The energy gap is 0 eV for YbCdSn, 0.46 eV for ZrNiSn, 2.1 eV for CsSnBr2Cl, 3.88 eV for Na3Sn2ClF6, 1.08 eV for SnS and 3.07 eV for Li2BaSnS4.